Indium(III) hydroxide (In(OH)3) exhibits an energy gap of 5.15 eV. CuIn5Te8 is a semiconductor. Its energy gap is around 0.94 eV. Another example is Ga0.2In0.8P, with an energy gap of about 1.54 eV. LaIn4Au2 has an energy gap of 0 eV. It is a metal. Zn2In2S5 is known to have an energy gap of 2.62 eV. Consider NaInS2, which has an energy gap of about 2.3 eV.